Reported measurements

According to lab measurements, LaTe (Fm-3m) has a bulk modulus of 60.6 GPa.